Values from experiment

LiPd (Pm-3m) was studied experimentally, and its unit cell equals a = 2.986 Å, 13.31 Å³ per atom.